Experimental results

- LaY2 (P63/mmc): unit cell (experimental) a = 3.689 Å, c = 5.85 Å
- BH5C6O2F2 (P21/c, 293 K): unit cell (experimental) 10.56 Å³ per atom
- SnN2 (Pa-3): unit cell (experimental) a = 5.068 Å
- Li2TiGeO5 (P4/nmm, powder): unit cell (experimental) a = 6.611 Å, c = 4.437 Å
- URe2 (Cmcm): unit cell (experimental) a = 5.6 Å, b = 9.18 Å, c = 8.46 Å, 18.12 Å³ per atom
- V3Rh (Pm-3n): unit cell (experimental) a = 4.767 Å, 13.54 Å³ per atom
- TiSi2 (Cmcm, film): unit cell (experimental) a = 3.55 Å, b = 13.49 Å, c = 3.55 Å
- HfTl2PbS4 (C2/c): unit cell (experimental) a = 15.47 Å, b = 8.226 Å, c = 6.71 Å
- Cs2H16Pb3C4I8N4 (Cmce, 293 K): unit cell (experimental) a = 19.623 Å, b = 14.09 Å, c = 10.995 Å, 20.54 Å³ per atom
- Mg0.375Mn0.625GeN2 (Pna21, wurtzite-type superstructure, orthorhombic, 293 K): unit cell (experimental) a = 5.501 Å, b = 6.656 Å, c = 5.227 Å
- Ge2.14Sb1.996Te4.639Pb0.225 (P-3m1, film): unit cell (experimental) a = 4.277 Å
- YAl2Si2 (P-3m1): unit cell (experimental) a = 4.195 Å, c = 6.581 Å, 20.06 Å³ per atom
- InMoHSeO7 (C2/c, 293 K): unit cell (experimental) 13.02 Å³ per atom
- Zr5Al1.5Si1.5 (P63/mcm): unit cell (experimental) a = 8.076 Å, c = 5.664 Å
- YIn2Ni (Cmcm): unit cell (experimental) a = 4.315 Å, b = 10.42 Å, c = 7.3 Å, 20.52 Å³ per atom
- BaCd2P2 (P-3m1, powder): unit cell (experimental) c = 7.557 Å
- Cd2P3Cl (C2/c): unit cell (experimental) a = 7.988 Å, b = 8.988 Å, c = 7.555 Å
- V3S4 (C2/m): unit cell (experimental) a = 12.638 Å, b = 3.294 Å, c = 5.878 Å
- Cs3CrF7 (P4/mbm): unit cell (experimental) a = 8.39 Å, c = 6.247 Å, 19.99 Å³ per atom
- Rb2PtI6 (Fm-3m): unit cell (experimental) a = 11.217 Å, 39.20 Å³ per atom
- KCrF3 (I4/mcm): unit cell (experimental) a = 6.052 Å, c = 8.022 Å, 14.69 Å³ per atom
- C9H4F8IN2 (P-1, 153 K): unit cell (experimental) 12.54 Å³ per atom
- C4H5O2 (P-1, 213 K): unit cell (experimental) 9.46 Å³ per atom
- NdCrGe3 (P63/mmc, 295 K): unit cell (experimental) a = 6.126 Å, c = 5.691 Å, 18.50 Å³ per atom
- V6PbO11 (P63mc): unit cell (experimental) a = 5.754 Å, c = 13.267 Å, 10.57 Å³ per atom
- Ce11Ni4In9 (Cmmm, polycrystal): unit cell (experimental) b = 22.222 Å
- Li6Zr2O7 (C2/c): unit cell (experimental) b = 5.989 Å, c = 10.2 Å
- Sr6FeC2N7 (P21212, 295 K): unit cell (experimental) a = 9.938 Å, b = 14.717 Å, c = 3.856 Å, 17.62 Å³ per atom
- YSeF (Pnma): unit cell (experimental) a = 9.912 Å, b = 4.08 Å, c = 6.314 Å, 21.28 Å³ per atom
- DyCuSeO (P4/nmm): unit cell (experimental) c = 8.753 Å
- C18H10F3NO6S4 (P-1, 300 K): unit cell (experimental) a = 7.893 Å, b = 8.096 Å, c = 16.569 Å
- Sr(RhGe)2 (I4/mmm, powder): unit cell (experimental) a = 4.193 Å, c = 10.724 Å